Cs₂CdSn₃Se₈
Bandgap: 2.16 eV

CePt₂Sn₂
Bandgap: 0 eV

SnO
Bandgap: 0.7 eV

Cs₂Sn₂Br₃I₃
Bandgap: 1.56 eV

Cs2SnI0.43Cl5.57
Bandgap: 3.32 eV

Si0.068Ge0.916Sn0.016
Bandgap: 0.71 eV

SnWO₄ (α)
Bandgap: 1.7 eV

Sr₂SnS₅
Bandgap: 2.38 eV

Cu₂CdSnS₄
Bandgap: 1.38 eV

Cs₂ZnSn₃Se₈
Bandgap: 2.12 eV